B4.3C
Band gap: 2.09 eV

niobium diboride (NbB2)
Band gap: 0 eV

YbAlB4
Band gap: 0 eV

Ba2Pt9B6
Band gap: 0 eV

B4LuRu4
Band gap: 0 eV

B12Y
Band gap: 0 eV